Reported measurements

## BAs (F-43m, 295 K)
Lab-measured results
thermal conductivity of the isotopically enriched crystal: 1420 W/(m K)